[experimental] Gd2SrAl2O7 (I4/mmm, polycrystal): shear modulus = 108.9 GPa
[experimental] FeS2 (Pa-3, 295 K): shear modulus = 125.7 GPa
[experimental] HgSe (F-43m): shear modulus = 14.8 GPa
[experimental] KI (Fm-3m): shear modulus = 5.96 GPa